- TiO2 (I41/amd, powder, along c, 300 K): Linear thermal expansion coefficient along the c axis at room temperature (27 degC), in static air, after the change from anatase to rutile: rutile's own value, against 7.7543e-6 1/K for anatase in the same study (positive is expansion on heating): value (lab-measured) 8.7164 1e-6 1/K
- TiAl3 (I4/mmm, 1200 K): Linear thermal expansion coefficient, as tabulated for 1200 K, of TiAl3 in the cubic L12 (Pm-3m) structure, stabilised by 9 at.% Mn replacing Al (the cubic phase's own value, not a difference from tetragonal D022): value (lab-measured) 17.1 1e-6 1/K